PbIn₆Te₁₀ is a semiconductor. Its band gap is 1.08 eV. PbSe exhibits a band gap of 0.27 eV.